Experimental results

## Li0.4CoO2 (R-3m)
Lab-measured results
unit cell: a = 2.81 Å, c = 14.44 Å

## Mn2FeO4 (I41/amd, 10 K)
Lab-measured results
unit cell: a = 5.894 Å, c = 8.886 Å